Measured properties

Task: give the experimental result for Fe0.2Co0.3Ni0.2Rh0.3Zr2 (I4/mcm, calorimetric).
Answer: Debye temperature 239 K

Q: What Debye temperature has been measured for Tb (P63/mmc)?
A: 176 K.